Laboratory data

compound, source, unit cell
"C6H7ON3 (P212121, 293 K)", measured, "a = 3.89 Å, b = 10.52 Å, c = 15.91 Å, 9.6 Å³ per atom"
YNi0.658Ge2 (Cmcm), measured, "a = 4.09 Å, b = 16.35 Å, c = 4.02 Å"
"La4Co4Bi (Pbam, orthorhombic La4Co4X type, 294.7 K)", measured, "a = 22.2 Å, b = 8.32 Å, c = 4.72 Å"
"GdNi8Si3 (C2/c, powder)", measured, "a = 6.33 Å, b = 13.72 Å, c = 7.49 Å"
"C2H5ON2 (C2/c, 296 K)", measured, 9.6 Å³ per atom
"RbDy2CuS4 (Cmcm, 293 K)", measured, a = 3.98 Å
UTcC2 (Pnma), measured, "a = 5.4 Å, b = 3.22 Å, c = 10.9 Å"
LiAl0.3Zn0.7 (Fd-3m), measured, a = 6.26 Å
Cs3Cr2Cl9 (P63/mmc), measured, "a = 7.22 Å, c = 17.93 Å, 28.9 Å³ per atom"
AgH4C2S2N3 (P21/c), measured, b = 23.86 Å
"Li3TbBi2 (P-3m1, 200 K)", measured, a = 4.62 Å
Ta2Mn3Ga (P63/mmc), measured, a = 4.97 Å
"AgGaGe2S2Se4 (Fdd2, orthorhombic Fdd2)", measured, "a = 12.27 Å, b = 23.54 Å, c = 7.05 Å"
"TbNbO4 (C2/c, 296 K)", measured, 13.0 Å³ per atom
"C9H13ClHg (P-1, 100 K)", measured, 10.0 Å³ per atom
K3SiTe3 (C2/m), measured, 37.1 Å³ per atom
UCo4B4 (P42/nmc), measured, "a = 5.1 Å, c = 7.04 Å, 10.2 Å³ per atom"
CsAu3Se2 (P-3m1), measured, a = 6.28 Å
"USbTe (P4/nmm, tetragonal P4/nmm)", measured, "a = 4.32 Å, c = 9.06 Å"
"SnH4N2F2 (C2/m, 293 K)", measured, 9.5 Å³ per atom
La5Si4 (P41212), measured, "a = 8.05 Å, c = 15.45 Å, 27.8 Å³ per atom"
"AsH9C2SN4O4 (P-1, 295 K)", measured, 10.7 Å³ per atom
Ti5TlSe8 (C2/m), measured, 21.2 Å³ per atom
"MgGeO3 (R-3, powder, ilmenite, 40 K)", measured, "a = 4.93 Å, c = 13.72 Å"